Th3P4
Band gap: 0.43 eV

SeTh
Band gap: 0 eV

B2Ir3Th
Band gap: 0 eV

Th3N4
Band gap: 1.7 eV

ThP
Band gap: 0 eV

ThIr
Band gap: 0 eV